What is the forbidden gap of Cu0.645Ga0.615Ge0.38S2? It is approximately 2.28 eV. LaRhGe3 has no forbidden gap: it is a metal.